With a band gap of approximately 3.61 eV, Sr18Ge9O5S31 is a wide-gap material. The band gap of tantalum trisulphide (TaS3) is about 0.14 eV.